Laboratory data

| formula | ordered moment [μB], measured |
|---|---|
| Na0.985FeAs (P4/nmm, for Fe) | 0.09 |
| ScMn6Sn6 (P6/mmm, for Mn, 2 K) | 2.19 |
| FeRh (Pm-3m, in the antiferromagnetic phase, by neutron diffraction, for Fe) | 3.3 |
| TmMnO3 (Pnma, at 2 K, by neutron diffraction, on a powder, for Mn) | 3.75 |
| UO2 (Fm-3m, for U) | 1.74 |
| Li2CuO2 (Immm, orthorhombic Immm, for O, 2 K) | 0.11 |
| In2NiMnO6 (P21/c, powder, for Mn, 1.5 K) | 3 |
| Co2Ti0.8V0.2Al (Fm-3m, for Co) | 0.51 |
| MnSbRu2 (Fm-3m, for Mn) | 4.4 |
| CuV2O6 (P-1, powder, triclinic, for Cu, 0 K) | 0.72 |
| Sr3Fe2O5Cl2 (I4/mmm, powder, for Fe) | 4.4 |
| HoCoC2 (Amm2, powder, for Ho, 1.7 K) | 6.6 |